MnAlGe (P4/nmm): Curie temperature of MnAlGe: ferromagnetic order (Mn moments parallel, easy axis c) sets in on cooling from the paramagnetic state | experimental | value 503 K
GaMo2C (P63/mmc, film): Ferromagnetic-to-paramagnetic transition temperature of Mo2GaC with half of the Mo replaced by Mn, (Mo0.5Mn0.5)2GaC, as an epitaxial film | experimental | value 220 K
InAgTe2 (I-42d): Observed order-disorder transition temperature of AgInTe2: on heating above it, the chalcopyrite (I-42d) order of Ag and In on the cation sites is lost, giving the cation-disordered zinc-blende (F-43m) phase | experimental | value 910 K
Cr2HgS4 (Fd-3m, polycrystal): Antiferromagnetic ordering (Neel) temperature of HgCr2S4 under 5 kbar of hydrostatic compression in a 10 kOe field; at zero pressure the same field holds the crystal in a field-polarised ferromagnetic state | experimental | value 10 K